Values from experiment

composition	unit cell (experimental)
UH14C4S2N2O11 (C2/c, 150 K)	9.39 Å³ per atom
FeAgS2 (I-42d)	a = 5.66 Å, c = 10.3 Å, 20.62 Å³ per atom
RhPb2 (I4/mcm)	a = 6.674 Å, c = 5.831 Å, 21.64 Å³ per atom
W2CoB2 (Immm)	a = 3.177 Å
C7H5Cl2N3 (P-1, 100 K)	12.05 Å³ per atom
Na2SrMgP2O8 (P21/c)	11.61 Å³ per atom
C5H4ClO2 (P-1, 295 K)	11.64 Å³ per atom
SrTi0.5Mn0.5O3 (Pm-3m, 300 K)	a = 3.856 Å
Rb2CuCl3Br (Cmce, 295 K)	a = 15.937 Å, b = 7.217 Å, c = 7.222 Å
TbCo9Si4 (I4/mcm)	a = 7.783 Å, c = 11.488 Å, 12.43 Å³ per atom
TaSe2 (P63/mmc, powder)	c = 12.74 Å
Cs2Re2S5 (R-3c)	a = 14.012 Å, c = 27.779 Å, 29.16 Å³ per atom
YHTe (P-6m2)	c = 4.155 Å
Pr2Co7B3 (P6/mmm)	a = 5.148 Å, c = 12.71 Å, 12.15 Å³ per atom
K2S2O8 (P-1)	b = 5.505 Å
Y (P6/mmm, hexagonal hP3, CaHg2-type (omega-Ti type))	a = 5.781 Å, c = 3.345 Å
Ca2B5Os3 (C2)	b = 4.068 Å, c = 7.998 Å
BiSCl0.698I0.302 (Pnma)	a = 8.168 Å, b = 4.053 Å, c = 9.904 Å
C10H10Cl4N2Pt (C2/m, 173 K)	11.74 Å³ per atom
K2MoO4 (C2/m)	18.21 Å³ per atom
YGa2Ni (Cmcm)	a = 4.131 Å, b = 10.05 Å, c = 6.62 Å, 17.18 Å³ per atom
NbGaNi2 (Fm-3m)	a = 5.956 Å
Tl4SiSe4 (C2/c)	a = 11.664 Å, b = 7.277 Å, c = 24.903 Å
Eu2B2O5 (P21/c, powder)	c = 11.91 Å